The bandgap in Tl2Hg3S4 amounts to 2.05 eV. What is the bandgap of KYGeS4? It is approximately 3.15 eV. For Pu3S4, the bandgap is 0.5 eV. Y4Si3S12 has a 2.5 eV bandgap.